## Al2O3 (R-3c, film, along c)
Measured results
Young's modulus: 474.6 GPa

## FeCoNi (Fm-3m)
Measured results
Young's modulus: 174 GPa

## TiC0.98 (Fm-3m, 300 K)
Measured results
Young's modulus: 436 GPa

## EuPO4 (P21/c, polycrystal)
Measured results
Young's modulus: 162 GPa

## Ta4AlC3 (P63/mmc)
Measured results
Young's modulus: 324 GPa

## Ti5Si3 (P63/mcm, polycrystal)
Measured results
Young's modulus: 235 GPa

## Ti0.048Mo0.946C0.006 (Im-3m, 295 K)
Measured results
Young's modulus: 312.1 GPa

## Fe (Im-3m, polycrystal, 293 K)
Measured results
Young's modulus: 212 GPa

## Gd2O3 (C2/m, polycrystal)
Measured results
Young's modulus: 150.3 GPa

## Ce (Fm-3m)
Measured results
Young's modulus: 33.6 GPa

## HfTaC2 (Fm-3m)
Measured results
Young's modulus: 559.3 GPa

## Mo5Si3 (I4/mcm)
Measured results
Young's modulus: 323 GPa